The band gap is 4.06 eV for MgWO4, 4.0 eV for Li4WO5, 3.5 eV for CsTaWO6, 0 eV for W2C, 1.2 eV for WSe2 and 0 eV for As3W2.